CrTa₃S₆ is a metallic conductor, and has no bandgap.

Ta₇Fe₃B₈ has a bandgap of 0 eV. It is a metal.

Tantalum diselenide has a bandgap of 0 eV. It is a metal.

Ta₄AlC₃ is a metallic conductor, and has no bandgap.

For NiTa₂, the bandgap is zero.

Consider sodium tantalate (NaTaO₃), which has a bandgap of around 4.0 eV.